Some typical values of the bandgap are 0 eV for TiAs, 0 eV for RuTi, 1.28 eV for HgTlS2, 0 eV for PbTl2, 0 eV for ThTl3 and 1.96 eV for Cs2AgTlCl6.